Experimental results

Li3.333Ti3.667Cr2O12 (Fd-3m, cubic spinel) by measurement -> unit cell a = 8.329 Å
Ca2Sr2IrO6 (R-3c, powder, 295 K) by measurement -> unit cell a = 9.588 Å, c = 11.414 Å
CaAl2SiO6 (C2/c) by measurement -> unit cell a = 9.609 Å
Zr5AlSn3 (P63/mcm) by measurement -> unit cell a = 8.655 Å, c = 5.871 Å, 21.16 Å³ per atom
Na2Si2O5 (P21/c) by measurement -> unit cell 12.80 Å³ per atom
Cu0.991Ga1.010Fe0.001Te1.998 (I-42d, 98.3% dense) by measurement -> unit cell a = 6.02 Å, c = 11.934 Å
Zn0.85Mg0.15O (P63mc, wurtzite, 300 K) by measurement -> unit cell a = 3.251 Å
Mg2SiO4 (Imma) by measurement -> unit cell a = 5.689 Å, b = 11.483 Å, c = 8.253 Å, 9.63 Å³ per atom
C18H19Cl2FeN6O3S2 (Cc, 110 K) by measurement -> unit cell 11.01 Å³ per atom
CaGe0.25Si0.75O3 (P-1) by measurement -> unit cell a = 7.114 Å
C9H10AuN4 (P-1, 173 K) by measurement -> unit cell 10.69 Å³ per atom
NiS1.40Se0.60 (Pa-3, 298 K) by measurement -> unit cell a = 5.77 Å